$E_g$(Na4MgSi2Se6) = 2.85 eV. Na2SrSiS4 is known to have a band gap of 3.87 eV. Na2Ta4O11 possesses a band gap of 4.3 eV. Pb0.975Na0.025Se0.5S0.25Te0.25 has a 0.28 eV band gap. NaNbO3 exhibits a band gap of approximately 3.4 eV. Na3InP2 has a 1.37 eV band gap.